Experiment gives Na2CdSn (P63/mmc) a unit cell of a = 4.99 Å, c = 10.11 Å.